The bandgap in MgSiN2 amounts to around 5.6 eV.

MnCN2 is characterized by a bandgap of 3.4 eV.

Zr3N4 (I-43d)'s bandgap is around 1.6 eV.

For C24H66N6O3Bi3I17, the bandgap is around 1.59 eV.